| formula | band gap [eV], experimental |
|---|---|
| Mg0.15Zn0.85O (P63mc, optical absorption edge) | 3.54 |
| NbO2 (I41/a, film, distorted rutile, body-centred tetragonal, optical absorption) | 0.85 |
| AlSb (F-43m) | 1.6 |
| NiO (Fm-3m, film, rock-salt, UV-visible optical absorption) | 3.7 |
| Cd0.97Be0.03Te (F-43m, piezoelectric photothermal spectroscopy) | 1.61 |
| Sr2CeIrO6 (P21/c, activation fit to high-temperature resistivity) | 0.3 |
| CuTaO3 (R-3c, powder, diffuse reflectance) | 2.23 |
| C22H14 (P-1, film, photoconductivity threshold) | 2.2 |
| Al0.5Ga0.5N (P63mc, optical absorption) | 4.88 |
| Cd0.95Zn0.05S (P63mc, optical absorption, 295 K) | 2.41 |
| BaCu2GeS4 (P3121, UV-vis diffuse reflectance) | 2.49 |
| RuP2 (Pnnm, powder, handbook value, 300 K) | 1.0 |